Table 7. Band gap of some solids
Material	E_g (eV)
Ag2CdGeS4	2.32
Si0.096Ge0.882Sn0.022	0.74
titanium digermanide (TiGe2)	0
HfGe	0